AgIn5Se8 possesses a band gap of 1.1 eV. AgBiTe2 possesses a band gap of about 0.3 eV. AgAlTe2's band gap is 2.27 eV. E_g(Cs2FeAgCl6) = 1.55 eV.